Table 4. Band gap of some solids
Material	Eg (eV)
InCuSnS4	1.52
Cs2SnCl4.86Br1.14	4.03
NaK3Sn3Se8	2.2
Ga2GeSnSe6	1.98
NaSnAsS4	2.17
strontium orthostannate (Sr2SnO4)	4.6
tin dibromide	3.4
BaHgSnSe4	1.98
NbNi2Sn	0
U3Au3Sn4	0